Table 1. Band gap of some solids
Material	E_g (eV)
Cs3Bi2I6Br3	2.05
stannic iodate	3.96
Bi2BrIO2	1.86
Cs3ZnI5	4.33
Cs2NaScI6	3.1
thallium lead iodide (TlPbI3)	2.3
Ba1.764H2.529I	3.1
InI3 (P21/c)	2.71
cesium titanium(IV) iodide	1.02
lanthanum(III) iodide	3.3